Cs₄PbI₆ is characterized by a band gap of about 3.38 eV. The band gap of CsNiI₃ is 1.47 eV.